Rb2Cr3As3
Band gap: 0 eV

TbCrO3
Band gap: 3.27 eV